Forbidden gap
- Sr2TiO4: 3.52 eV
- SrTi(PO4)2: 3.6 eV
- TiSi: 0 eV
- PtTi3: 0 eV